Take the band gap of AgCd₂GaSe₄ to be around 1.7 eV.

CdGa₂S₄ is characterized by a band gap of 3.44 eV.

Eg(Cu₃Cd₂In₃S₈) = 1.43 eV.

It takes 1.23 eV to lift an electron across the band gap of Eu(CdP)₂.

For Rb₂CdP₂Se₆, Eg = 2.58 eV.

How wide is the band gap in Cd₄P₂Cl₃? It's around 2.21 eV.